Some typical values of the band gap are 0 eV for AlFe and 0 eV for YFe₂Ge₂.